compound & method & unit cell \\
\hline
C10H7Br3N2O (P-1, 93 K) & experiment & 12.64 Å³ per atom \\
Rb3Zr2P5S18 (Cc) & experiment & 27.28 Å³ per atom \\
CH4O2N4 (Fdd2) & experiment & a = 17.615 Å, b = 24.85 Å, c = 3.588 Å, 8.92 Å³ per atom \\
InGaAs2 (F-43m) & experiment & a = 5.848 Å \\
YbMnSi (Pnma) & experiment & a = 6.85 Å, b = 3.982 Å, c = 7.863 Å, 17.87 Å³ per atom \\
Ba3Bi6PbSe13 (P21/m) & experiment & 29.56 Å³ per atom \\
C6H11F6N2Nb (P212121, 200 K) & experiment & a = 9.204 Å, b = 9.77 Å, c = 12.499 Å \\
Cs3CaFeP4O14 (P212121, 293 K) & experiment & a = 9.3 Å, b = 11.24 Å, c = 15.101 Å, 17.16 Å³ per atom \\
ZrMn6Sn5.8In0.2 (P6/mmm) & experiment & a = 5.443 Å, c = 8.974 Å \\
Sm3Pd6Sb5 (Pmmn, polycrystal) & experiment & a = 4.415 Å, b = 13.37 Å \\
GdFeAsO (P4/nmm, powder, 293 K) & experiment & a = 3.92 Å, c = 8.445 Å \\
C10H8ClCuN2S (P-1, 298 K) & experiment & 11.48 Å³ per atom \\
ZrPt3 (Pm-3m) & experiment & a = 3.99 Å, 15.88 Å³ per atom \\
CaTaAlO5 (C2/c, powder) & experiment & a = 6.676 Å, b = 8.955 Å, c = 7.349 Å \\
Na5LuW4O16 (I41/a) & experiment & a = 11.387 Å, c = 11.282 Å, 14.07 Å³ per atom \\
Tb (Im-3m) & experiment & a = 4.02 Å, 32.48 Å³ per atom \\
BaSr2Sc2Cu2S2O5 (I4/mmm) & experiment & a = 4.096 Å \\
Ti0.8687Al0.1313 (P63/mmc) & experiment & a = 2.925 Å, c = 4.669 Å \\
NbCo2Sn (Fm-3m) & experiment & a = 6.153 Å, 14.56 Å³ per atom \\
K2NaCrF6 (Fm-3m, 293 K) & experiment & a = 8.275 Å \\
C9H9Cl2NO (P-1, 293 K) & experiment & 12.08 Å³ per atom \\
Lu(FeGe)6 (P6/mmm, powder) & experiment & a = 5.097 Å, c = 8.083 Å \\
CoNi2Sn2S2 (R-3m) & experiment & a = 5.427 Å, c = 13.205 Å \\
H7C2SBrN4 (P-1, 295 K) & experiment & 11.47 Å³ per atom \\